{"formula": "AlSb (F-43m): Pressure coefficient dEg/dP of the fundamental (indirect) band gap of zinc-blende AlSb under hydrostatic pressure; negative means the gap narrows as pressure rises", "source": "experimental", "value [meV/kbar]": -4.2}